RbHg is a metallic conductor, and has no band gap.

The conduction band of RbHfCuS3 lies 1.7 eV above its valence band.